Some typical values of the band gap are 3.44 eV for Ca0.98Mg0.02TiO3, 4.7 eV for diyttrium dioxide sulfide (Y₂O₂S), 0.15 eV for tetravanadium heptoxide, 5.9 eV for BaTeH₂(OF₂)₂, 4.46 eV for Ga₄B₂O₉, 4.2 eV for disodium tin trioxide, 3.9 eV for SrGeOS₂, 4.1 eV for bismuth germanate (Bi₄Ge₃O₁₂), 1.69 eV for Ce₄Se₃O₄ and 3.3 eV for Bi0.5Na0.5TiO3.